SnSe0.67S0.3I0.03 has a 0.97 eV energy gap. It takes 0.93 eV to lift an electron across the energy gap of Cu2Sn3S7.